The valence and conduction bands of LiLaSiS4 are separated by approximately 3.71 eV. La0.75Y0.25 has no band gap: it is a metal. LaSbSe2O has a band gap of 1.0 eV. For LaTaO2N, E_g = 1.9 eV. LaIr2Si2 has a band gap of 0 eV. It is a metal. LaPd2Si2 is metallic, so its band gap is 0 eV.